The band gap is 0 eV for CuSeTe, 1.2 eV for Cu2S (chalcocite), 0 eV for Cu4Al3, 0.31 eV for Cu3SbSe4, 0 eV for Cu2MnAl, 0.78 eV for Cu2GeSe3, 1.59 eV for Cu6GeWSe8, 1.65 eV for CuGa0.95In0.05Se2, 0.96 eV for Cu0.88Ag0.1InTe2 and 0 eV for Ti2CuS4.